| Compound | E_g (eV) |
|---|---|
| CaLa4Ti4O15 | 3.79 |
| LaO | 0 |
| SrLaCuS3 | 1.86 |
| LaTiO3 | 0.2 |
| La2Sb | 0 |
| LaI3 | 3.3 |
| LaRhP | 0 |
| LaFS0.51Se0.49 | 2.35 |
| LaTaON2 | 2.0 |
| LaS0.254Se0.746F | 2.28 |